Some typical values of the bandgap are 2.2 eV for CsCuS6, 3.72 eV for DyVO4, 2.5 eV for CdDy2S4, 0 eV for DyBi, 4.93 eV for DyNbO4 and 0 eV for Dy.